K₂BaP₂S₆ is a wide-gap material whose band gap is 4.1 eV.

Nb₂P₅ is a metallic conductor, and has no band gap.

P (black) has a 0.3 eV band gap.

The band gap of KAg₂PS₄ is approximately 2.92 eV.